Sm₂Ti₂S₂O₅
Gap: 2.0 eV

Sr₂TiO₃F₂
Gap: 3.36 eV

titanium trialuminide (TiAl₃)
Gap: 0 eV

SrTi(PO₄)₂
Gap: 3.6 eV

Ti0.95Sb0.05O2
Gap: 3.1 eV

titanium diboride
Gap: 0 eV

Ti0.625Mo0.375
Gap: 0 eV

Ti₂InN
Gap: 0 eV

trititanium aluminide (Ti₃Al)
Gap: 0 eV

SrTiN₂
Gap: 1.63 eV